Cu₂BaGeSe₄ has a 1.88 eV gap. Eg(LiCu₃TiSe₄) = 1.86 eV. The gap in copper tantalum sulfide amounts to around 2.75 eV. Another example is Cu₃LuS₃, with a gap of around 1.5 eV. Another example is CsCuS₆, with a gap of 2.2 eV. CuIn₅Te₈ exhibits a gap of 0.94 eV. Another example is Cu₂PHO₅, with a gap of approximately 3.2 eV. Copper diselenide (CuSe₂) is metallic, so its gap is 0 eV. What is the gap of Cu2.95SbSe4? It is 0.29 eV. Cu₃BiS₃ (Eg = 1.2 eV) is a semiconductor.